For Nd₂Sn₂O₇, the band gap is 3.5 eV.

SrNdCuS₃ is a semiconductor with a band gap of 1.94 eV.

The accepted value for the band gap of Nd₂Hf₂O₇ is 5.0 eV.

Eg(Nd₂S₃) = 2.65 eV.